The accepted value for the band gap of PbBi0.4Sb1.6Te4 is 0.16 eV.

What is the band gap of Ce4Sb3? It has none, as it is a metal.

For BaGa2Sb2, E_g = 0.35 eV.

Tricesium antimonide (Cs3Sb) is known to have a band gap of approximately 1.6 eV.